Experiment gives Ag2ZrF2(SeO3)2 (Cmce, 295 K) a unit cell of a = 7.364 Å.
Experiment gives FeC4O4N18H12 (P21/c, 296 K) a unit cell of 9.56 Å³ per atom.
Experiments find that SrSO4 (Pnma) has a unit cell of a = 8.36 Å, b = 5.352 Å, c = 6.858 Å, 12.79 Å³ per atom.
Experiment gives Ni21SnB20 (Pm-3m, 100 K) a unit cell of a = 7.176 Å, 8.80 Å³ per atom.
Experiments find that Ba3GeI2 (Fddd) has a unit cell of a = 10.064 Å, b = 14.082 Å, c = 29.605 Å, 43.70 Å³ per atom.
Experiment gives Yb15C19 (P-421c) a unit cell of a = 7.906 Å, c = 15.539 Å, 14.28 Å³ per atom.
Experiment gives Al2SiO5 (Pnma) a unit cell of a = 7.675 Å, b = 5.775 Å, c = 7.486 Å, 10.37 Å³ per atom.
Experiment gives TaAs2 (C2/m, powder, monoclinic C2/m) a unit cell of a = 9.343 Å, b = 3.386 Å, c = 7.762 Å.
Experiment gives PbWO4 (P21/c) a unit cell of b = 4.981 Å.
Experiment gives C13H8N3 (P-1, 299 K) a unit cell of 11.52 Å³ per atom.
Experiment gives CoCl2C3H6N4 (P-1, powder, triclinic chain coordination compound, 295 K) a unit cell of a = 6.716 Å, b = 7.599 Å, c = 8.923 Å.
Experiments find that EuAl2Ge (Pnma, powder) has a unit cell of a = 7.294 Å, b = 4.306 Å, c = 11.237 Å.
Experiment gives Ge0.91Ti0.02Bi0.08Te (R3m, doped, rhombohedral, hexagonal setting, 300 K) a unit cell of a = 4.17 Å, c = 10.582 Å.
Experiment gives K2PdBr2.31Cl1.69 (P4/mmm, 290 K) a unit cell of a = 7.26 Å, c = 4.227 Å.
Experiments find that U6Co (I4/mcm, tetragonal U6Mn-type) has a unit cell of a = 10.36 Å, c = 5.21 Å.
Experiment gives Y2Be2SiO7 (P-421m) a unit cell of a = 7.281 Å, c = 4.755 Å, 10.50 Å³ per atom.